Consider Bi0.6Sb1.4Te3, which has a forbidden gap of about 0.18 eV.

Eg(Swarts reagent) = 4.3 eV.